Some typical values of the band-gap energy are 0 eV for Ir₂La, 3.21 eV for LaCrO₃, 0 eV for LaBe₁₃, 0 eV for La₂Sb, 0 eV for BiLa and 0 eV for LaPd₂As₂.